CdFe₂O₄ has a 2.3 eV energy gap. The valence and conduction bands of K0.8Fe1.6Se2 are separated by around 0.5 eV. For La(FeP)₂, the energy gap is zero. Hf₃Fe(CuS₄)₂ ($E_g$ = 0.22 eV) is a narrow-gap material. Y₂Fe₁₄B has an energy gap of 0 eV. It is a metal. FeP₂ exhibits an energy gap of approximately 0.37 eV. What is the energy gap of LiFeP₂O₇? It is 2.58 eV. For Fe₁₀Ti₁₀O₃₅, $E_g$ = 2.5 eV. The energy gap of Al(FeB)₂ is 0 eV, as it is metallic. The conduction band of La₄FeSb₂S₁₀ lies 1.0 eV above its valence band.